Some typical values of the gap are 0.94 eV for AgInSnSe₄, 1.86 eV for TlGaSn₂Se₆, 1.95 eV for SnS1.76Se0.24 and 1.41 eV for SnS0.34Se1.66.